Cobalt diarsenide (CoAs₂) possesses a forbidden gap of about 0.35 eV. Gallium(III) arsenide is a semiconductor with a forbidden gap of 1.42 eV. Hg₃AsSe₄Br exhibits a forbidden gap of around 2.1 eV. For KCo₂As₂, the forbidden gap is zero.